BaSn2S5 is a semiconductor with a bandgap of approximately 2.35 eV.

La2Au3Sn6 is a metallic conductor, and has no bandgap.

Cu1.85Zn0.66Cd0.44SnS4.1 is known to have a bandgap of approximately 1.41 eV.

Nd2Sn2O7 possesses a bandgap of 3.5 eV.

With a bandgap of around 1.54 eV, SrCdSnSe4 is a semiconductor.

The valence and conduction bands of Sr0.98Ba0.02SnO3 are separated by 3.97 eV.